Consider In0.82Ga0.18As, which has a bandgap of around 0.54 eV. PrRu4As12 is a metal, with no bandgap. With a bandgap of 0.43 eV, Th3As4 is a narrow-gap material. The bandgap in trimagnesium diarsenide amounts to 2.6 eV.